{"formula": "GaP (F-43m): Ga fraction x in In(1-x)Ga(x)P below which the room-temperature band gap changes from indirect, as in GaP, to direct (28.2% of the Ga replaced by In), from the crossing of fits to measured absorption edges", "source": "lab-measured", "value [Ga fraction x]": 0.718}